The band gap of MgY₆Si₂S₁₄ is around 2.26 eV.

For YGa₂, the band gap is zero.

Re₂Y has a band gap of 0 eV. It is a metal.

Tl₃Y is a metal (Eg = 0 eV).

YFeO₃ has a band gap of 2.6 eV.

The conduction band of Ba₂YInSe₅ lies around 2.31 eV above its valence band.